What is the band gap of Cs3Bi1.2Sb0.8Br9? It is about 2.47 eV. Consider CsPbBr1.8Cl1.2, which has a band gap of around 2.53 eV. The valence and conduction bands of sodium bromate (NaBrO3) are separated by about 4.85 eV. Cs2SnCl2.57Br3.43 has a band gap of about 3.51 eV. Take the band gap of Cs2BiAgBr6 to be 2.19 eV. Y2C2Br2 has no band gap: it is a metal.